V3O5 is a semiconductor with a band gap of about 0.62 eV. What is the band gap of UAl3? It has none, as it is a metal.